Ca₃V₂O₈ is a wide-gap material whose bandgap is 3.55 eV. $E_g$(DyMn₂O₅) = 1.78 eV. CeO₂ ($E_g$ = 3.2 eV) is a wide-gap material. Another example is Ba₂Mg(BO₂)₆, with a bandgap of 6.97 eV.